| Compound | Band gap (eV) |
|---|---|
| Li2CoSnS4 | 2.42 |
| RbCuZrS3 | 1.44 |
| KYbSiS4 | 2.34 |
| CsCu5S3 | 1.41 |
| Gd2S3 | 2.55 |
| Hg3AsS4Cl | 2.41 |
| Zn3(PS4)2 | 3.3 |
| GeSnS3 | 2.23 |
| Ce3I(SiS4)2 | 2.92 |
| KThCuS3 | 2.95 |